It takes 10.8 eV to lift an electron across the forbidden gap of KF.

K7TaAs4 ($E_g$ = 1.8 eV) is a semiconductor.

The forbidden gap of KY(WO4)2 is 4.3 eV.

The accepted value for the forbidden gap of K2FeGe3Se8 is about 1.95 eV.

It takes 2.68 eV to lift an electron across the forbidden gap of KCeSiS4.

The accepted value for the forbidden gap of KBiS2 (alloy) is about 1.23 eV.